Table 1. Band gap of some solids
Material	Eg (eV)
KSrPS4	3.92
Sr2CrNbO6	2.36
SrPt2	0
Na2SrSiS4	3.87
LiSrAlF6	10.4
Sr3GeOSe4	3.52
SrCr2As2	0
SrO	5.8
Sr2F2Bi0.667S2	1.85
Pr0.5Sr0.5MnO3	0.3